BaSn(PO4)2 has an energy gap of 3.65 eV.

With an energy gap of about 2.01 eV, SnS1.88Se0.12 is a semiconductor.

With an energy gap of about 3.6 eV, stannic oxide is a wide-gap material.

It takes 2.75 eV to lift an electron across the energy gap of bismuth stannate (Bi2Sn2O7).